HfS0.8Se1.2 has a band gap of 1.54 eV. What is the band gap of HfS₂? It is around 1.96 eV. For Hf₃SeS₅, E_g = 1.73 eV. The valence and conduction bands of Hf0.3Ti0.7Se2 are separated by 0.1 eV. KHfCuS₃ exhibits a band gap of approximately 1.7 eV. Hf₃Ge is a metallic conductor, and has no band gap. NiHf₂ is a metal (E_g = 0 eV). The conduction band of HfO₂ lies around 5.8 eV above its valence band. Take the band gap of HfS1.81Te0.19 to be approximately 0.88 eV. Another example is KHfCuSe₃, with a band gap of approximately 1.3 eV.